With a band gap of 1.48 eV, CdTe is a semiconductor.

Cu₂CdSnSe₄ is a semiconductor with a band gap of about 0.94 eV.

The conduction band of CsCdTmTe₃ lies approximately 2.01 eV above its valence band.

Ag₅Cd₈ is a metal, with no band gap.

CdGaInS₄ is a semiconductor. Its band gap is around 2.58 eV.

The accepted value for the band gap of Cd0.2945Hg0.7055Te is approximately 0.22 eV.